RbZnAgS2 is a semiconductor. Its gap is about 2.05 eV.

What is the gap of RbEuAsS3? It is 2.0 eV.

The gap in Ba4Ge3S9Cl2 amounts to 2.91 eV.

Ba2SnS5 exhibits a gap of around 2.38 eV.

CsZnAgS2 is a semiconductor with a gap of 2.12 eV.

$E_g$(BiS2) = 1.1 eV.